Reported measurements

As measured, BeAl2O4 (Pnma, at 589 nm, least principal value) is found to have a refractive index of 1.746.

As measured, Fe1.05Mn0.01Ge0.96H6O6 (P42/n, at 589 nm, along c) is found to have a refractive index of 1.728.

ScAlMgO4 (R-3m, at 900 nm, YbFe2O4 type, in the basal plane) was studied experimentally, and its refractive index equals 1.8237.

Li1.82Be1.18Si0.94Mg0.014Na0.009Ca0.006Al0.006O4 (Pc, at 589 nm, least principal value) was studied experimentally, and its refractive index equals 1.622.

Na2Ca2(CO3)3 (Amm2, at 589 nm, greatest principal value, 298 K) was studied experimentally, and its refractive index equals 1.57.

As measured, NH4ReO4 (I41/a, powder, at 589 nm, in the basal plane) is found to have a refractive index of 1.646.

Mn0.978Fe0.016Mg0.006CO3 (R-3c, at 589 nm, along c) was studied experimentally, and its refractive index equals 1.5964.

ZnP2 (P41212, at 632.8 nm, in the basal plane, 293 K) was studied experimentally, and its refractive index equals 3.28.

As measured, Ca1.98Na0.02Mg0.01Al0.01Si1.00O4 (Pnma, at 589 nm, greatest principal value) is found to have a refractive index of 1.657.

AlN (P63mc, at 589 nm, along c) was studied experimentally, and its refractive index equals 2.2.

CaMg(CO3)2 (R-3, at 486 nm, in the basal plane) was studied experimentally, and its refractive index equals 1.689.

Ca3Al2O12H12 (Ia-3d, powder, at 589 nm) was studied experimentally, and its refractive index equals 1.605.

Ca3Al2(SiO4)3 (Ia-3d, at 589 nm) was studied experimentally, and its refractive index equals 1.732.

Al0.74Ga1.26O3 (R-3c, in the basal plane) was studied experimentally, and its refractive index equals 1.865.

As measured, KGd(WO4)2 (C2/c, at 1060 nm, middle principal value) is found to have a refractive index of 2.01.

CH4 (Fm-3m, film, at 670 nm, 30 K) was studied experimentally, and its refractive index equals 1.333.